Values from experiment

formula	band gap (lab-measured) [eV]
BiSI (Pnma, experimental value quoted from Springer Materials)	1.56
Ba3GeO (Pnma, ceramic, orthorhombic inverse perovskite, diffuse reflectance, 300 K)	0.58
Sr2CoGe2S6O (P-421m)	2.77
NaBr (Fm-3m)	7.1